Ag2HgSnS4 is characterized by a band gap of 1.38 eV.

Hg(CNO)2 exhibits a band gap of about 4.4 eV.